It takes 2.26 eV to lift an electron across the forbidden gap of GaP.

BaGa₂Sb₂ possesses a forbidden gap of 0.35 eV.

$E_g$(Y₄GaSbS₉) = 2.06 eV.

Ga0.877In0.123As0.112Sb0.888 has a 0.58 eV forbidden gap.

GaMo₃ is a metallic conductor, and has no forbidden gap.

For CePd₂Ga, the forbidden gap is zero.

For Ag0.5Ga0.5Ge0.5Se2, the forbidden gap is 1.86 eV.

GaZr₂ is a metal ($E_g$ = 0 eV).

GaAs0.5Sb0.5 is a semiconductor with a forbidden gap of 0.81 eV.

The forbidden gap in Ca₂GeGa₂S₆O amounts to 3.15 eV.